What is the band gap of NbRuB? It has none, as it is a metal. Ba5Nb4O15 is a wide-gap material with a band gap of 3.8 eV. Going from CsLa2Ti2NbO10 to LiNb0.11Ta0.89O3, the band gap rises from 3.85 eV to 4.01 eV. The valence and conduction bands of LaNb3O9 are separated by 3.22 eV. Another example is Nb2SnO6, with a band gap of around 2.3 eV.